Band gap
- CeRhGe₃: 0 eV
- GeV₄S₈ (F-43m): 0.3 eV